Measured properties

| composition | zero-point shift of the gap [meV], lab-measured |
|---|---|
| InAs (F-43m, from extrapolating its measured dependence on temperature) | -21 |
| ZnSe (F-43m, from extrapolating the gap's dependence on temperature) | -55 |